The conduction band of MnSb2S4 lies 1.0 eV above its valence band. BaMn2Sb2 has a forbidden gap of around 0.41 eV. Mn3SnC is a metal, with no forbidden gap. With a forbidden gap of around 2.46 eV, Mn3As2H26S8N10 is a semiconductor. The valence and conduction bands of ytterbium manganite (YbMnO3) are separated by 1.35 eV. Barium manganese arsenide (BaMn2As2) exhibits a forbidden gap of 0.86 eV. MnAl6 is metallic, so its forbidden gap is 0 eV. Mn0.55Zn0.45GeN2 has a 2.6 eV forbidden gap. UMn2Ge2 is a metallic conductor, and has no forbidden gap. What is the forbidden gap of MnCd4Te5? It is 1.72 eV.